The forbidden gap is 2.38 eV in Ba2SnS5, against 1.53 eV in SnS0.83Se1.17.

It takes 2.3 eV to lift an electron across the forbidden gap of SnP2S6.

ZnSnO3 has a forbidden gap of 3.5 eV.

Sn3O4's forbidden gap is 2.9 eV.

For SmMo6S8, the forbidden gap is zero.

The forbidden gap of Sm4GaSbS9 (2.23 eV) is narrower than that of SmSF (2.53 eV).

Another example is Sm4Se3O4, with a forbidden gap of 1.9 eV.

Sm2Ti2S2O5 is characterized by a forbidden gap of around 2.0 eV.